| Crystal | Eg (eV) |
|---|---|
| K₂Cd(SeO₃)₂ | 4.77 |
| KSrPS₄ | 3.92 |